formula & method & unit cell \\
\hline
C9H4BrN3S2 (P21/c, 293 K) & experiment & 13.59 Å³ per atom \\
V3Se4 (C2/m) & experiment & a = 13.247 Å, b = 3.463 Å, c = 6.204 Å \\